formula & method & superconducting temperature [K] \\
\hline
YNiGe3 (Cmmm, by electrical resistivity and heat capacity, on a polycrystal) & experiment & 0.46 \\
Pb (Fm-3m, roughly) & experiment & 7.2 \\
LuIn3 (Pm-3m) & experiment & 0.24 \\
Mo6PrS8 (R-3, roughly) & experiment & 4 \\
Si3Pt2 (P63/mmc, roughly, the onset of a transition complete below 3.6 K, on a film) & experiment & 4.2 \\
LaRhGe3 (I4mm, by heat capacity, on a single crystal) & experiment & 0.39 \\
SrNi2P2 (Immm) & experiment & 1.4 \\
Bi2Pd (I4/mmm, by resistivity and magnetisation, on a single crystal) & experiment & 5.4 \\
Al6Re (Cmcm) & experiment & 0.7 \\
YPd2Si2 (I4/mmm) & experiment & 0.46 \\
LiFeAs (P4/nmm, by magnetic susceptibility, on a polycrystal) & experiment & 18 \\
CaRh2 (Fd-3m, by magnetisation, resistivity and heat capacity) & experiment & 5.13 \\
La(AsPd)2 (I4/mmm, by magnetisation and resistivity) & experiment & 1 \\
Rh (Fm-3m) & experiment & 0.000325 \\
Ge5Ir3Y2 (Ibam, by resistivity, susceptibility and heat capacity, on a polycrystal) & experiment & 2.5 \\
CoSi2 (Fm-3m, give or take 0.1, for thicknesses of about 35 nm or more, from the electrical resistance, on films on silicon) & experiment & 1.45 \\